ScV0.3P0.7O4
Band-gap energy: 3.94 eV

RhSc
Band-gap energy: 0 eV